Experimental results

IrSb (P63/mmc) was studied experimentally, and its unit cell equals a = 3.98 Å, c = 5.52 Å.